How wide is the energy gap in Sb2Se1.5Te1.5? It's 0.09 eV. Pb0.93Sn0.07Te's energy gap is approximately 0.16 eV. Te₂P₂O₉ has a 4.3 eV energy gap. Li₂HfTeO₆ (Eg = 3.98 eV) is a wide-gap material. What is the energy gap of magnesium telluride (MgTe)? It is around 3.5 eV. How wide is the energy gap in samarium(II) telluride? It's 0.63 eV. RuSb₂Te possesses an energy gap of about 1.2 eV. Gallium(II) telluride (Eg = 1.66 eV) is a semiconductor. For cobalt ditelluride (CoTe₂), the energy gap is zero. What is the energy gap of ThTeO? It is 1.45 eV.